What is the band gap of rubidium molybdenyl iodate (RbMoO₃(IO₃))? It is approximately 3.1 eV.

The band gap of CuTe₂I is 1.2 eV.

C₁₈H₄₂Bi₂I₉N₃ is a semiconductor whose band gap is 2.02 eV.

Sn₂SbSe₂I₃ exhibits a band gap of about 1.22 eV.